silver molybdate
Forbidden gap: 3.38 eV

NaRhO2
Forbidden gap: 1.8 eV

disodium hexatitanate (Na2Ti6O13)
Forbidden gap: 3.5 eV

strontium orthostannate
Forbidden gap: 4.6 eV

Sr2GaO3CuSe
Forbidden gap: 1.86 eV

SrSn(PO4)2
Forbidden gap: 3.76 eV